formula, source, unit cell
"CsGdHgSe3 (Cmcm, 153 K)", experimental, "a = 4.238 Å, b = 15.73 Å, c = 11.011 Å, 30.58 Å³ per atom"